Cu3HoS3 is a semiconductor whose band gap is about 1.65 eV.

Ti2CuS4 has a band gap of 0 eV. It is a metal.

Consider Pb2.8SBr1.8I1.9, which has a band gap of 2.29 eV.

CdLa2S4 exhibits a band gap of approximately 2.6 eV.

For NiS2, the band gap is 0.27 eV.

Consider HgTlS2, which has a band gap of 1.28 eV.